Measured properties

[experimental] SiO2 (P43212, powder, 298 K): unit cell = a = 7.46 Å, c = 8.6 Å
[experimental] CoH6C2O6 (P21/c, 100 K): unit cell = 9.4 Å³ per atom
[experimental] K2ZrF6 (C2/c, 295 K): unit cell = 14.5 Å³ per atom
[experimental] Sr2RuO4 (I4/mmm, 295 K): unit cell = a = 3.87 Å, c = 12.75 Å, 13.6 Å³ per atom
[experimental] WTe2 (Pmn21, Td orthorhombic): unit cell = c = 14.06 Å
[experimental] Rb3BaB7TeO15 (P21/c, 296 K): unit cell = 13.8 Å³ per atom
[experimental] GdRhIn2 (Cmcm): unit cell = a = 4.35 Å, b = 10.13 Å, c = 7.84 Å
[experimental] UMn2Ge2 (I4/mmm): unit cell = a = 3.99 Å, c = 10.76 Å, 17.1 Å³ per atom
[experimental] Ba17Yb16Zn8Pt4O57 (I4/m): unit cell = a = 22.73 Å, c = 5.67 Å, 14.4 Å³ per atom
[experimental] Ba3Tm4O9 (R3): unit cell = a = 6.06 Å, c = 24.96 Å, 16.5 Å³ per atom
[experimental] Cu0.5Co0.5Fe2O4 (Fd-3m, 298 K): unit cell = a = 8.4 Å
[experimental] PrAsO4 (I41/a): unit cell = c = 11.68 Å
[experimental] BaBiBS4 (C2/m, 293 K): unit cell = a = 14.99 Å, b = 6.25 Å, c = 7.56 Å
[experimental] Na2S (Fm-3m): unit cell = a = 6.54 Å
[experimental] EuLu2O4 (Pnma, powder): unit cell = a = 9.97 Å
[experimental] Sr2MgSi2O7 (P-421m, powder, 295 K): unit cell = a = 8.01 Å, c = 5.16 Å
[experimental] Fe(CoO2)2 (Fd-3m): unit cell = a = 8.26 Å
[experimental] LiZnBP2O11 (P61, 293 K): unit cell = a = 9.47 Å, c = 15.67 Å, 12.7 Å³ per atom
[experimental] CaIrO3 (Cmcm): unit cell = a = 3.15 Å, b = 9.87 Å, c = 7.3 Å, 11.3 Å³ per atom
[experimental] LaSn3 (Pm-3m): unit cell = a = 4.77 Å
[experimental] HoHO (F-43m, powder): unit cell = a = 5.28 Å
[experimental] Sc2Si2O7 (C2/m, powder, 295 K): unit cell = a = 6.5 Å, b = 8.5 Å, c = 4.68 Å
[experimental] Fe0.899Si1.870Al0.130 (P4/mmm): unit cell = a = 2.71 Å, c = 5.18 Å
[experimental] NiTe2 (P-3m1): unit cell = a = 3.87 Å, c = 5.31 Å, 22.9 Å³ per atom